For BaNi₂As₂, the forbidden gap is zero.

Another example is BaHf0.54Zr0.46S3, with a forbidden gap of around 1.94 eV.

With a forbidden gap of approximately 3.8 eV, Ba₃(VO₄)₂ is a wide-gap material.

Ba₃NaN is metallic, so its forbidden gap is 0 eV.

For Ba₄SiSb₂Se₁₁, Eg = 1.43 eV.

BaZr0.84Fe0.16O3 (Eg = 3.0 eV) is a semiconductor.

Barium thioaluminate (BaAl₂S₄) is a wide-gap material. Its forbidden gap is 4.1 eV.

Ba₂ScSbO₆'s forbidden gap is 4.2 eV.

With a forbidden gap of about 10.59 eV, barium fluoride (BaF₂) is an insulator.

Take the forbidden gap of BaGa₂SiSe₆ to be 2.88 eV.